Sr2MoO4 has a gap of 0 eV. It is a metal. Lead oxymolybdate (Pb2MoO5) is characterized by a gap of approximately 4.25 eV. The gap of MoC0.5 is 0 eV, as it is metallic. What is the gap of magnesium molybdate (MgMoO4)? It is approximately 4.97 eV. The gap of NdMo6Se8 is 0 eV, as it is metallic. The gap of pentamolybdenum trisilicide is 0 eV, as it is metallic. Molybdenum monocarbide is metallic, so its gap is 0 eV. Mo3Ge is a metal, with no gap. Dimolybdenum nitride (Mo2N) has a gap of 0 eV. It is a metal. Pb0.4Ca0.3Sr0.3MoO4 has a 3.4 eV gap.